| Compound | E_g (eV) |
|---|---|
| antimony(III,V) oxide | 3.26 |
| Cs3Sb0.48Bi1.52Cl9 | 2.88 |
| SrPd2Sb2 | 0 |
| ZrIrSb | 1.9 |
| trirubidium antimonide | 1.0 |
| chromium antimony triselenide | 0.7 |